| Crystal | $E_g$ (eV) |
|---|---|
| Tb2Al3Si2 | 0 |
| CsCdTbSe3 | 2.67 |
| TbMn2O5 | 1.4 |
| SrTb2S4 | 2.88 |
| Cu3TbS3 | 1.62 |
| KTbSe4 | 1.65 |
| Lu0.5Tb0.5VO4 | 3.0 |
| Tb2Mo3Si4 | 0 |
| TbO2 | 2.0 |
| TbTaO4 | 4.0 |